SbTaO4 has a 3.7 eV band gap. Rb6Ta4S25 is a semiconductor with a band gap of about 2.35 eV. TaIrSn is a semiconductor whose band gap is 2.4 eV. It takes around 3.5 eV to lift an electron across the band gap of KBa2Ta3O10. Lithium tantalate possesses a band gap of around 4.7 eV. AgNb0.35Ta0.65O3 is a semiconductor. Its band gap is 3.0 eV.